Ag3SI (β) and Cu0.645Ga0.615Ge0.38S2 have band gaps of 1.11 and 2.28 eV, respectively. The accepted value for the band gap of Zr0.8Ti0.2S3 is 1.65 eV. Bi2S3 (E_g = 1.3 eV) is a semiconductor.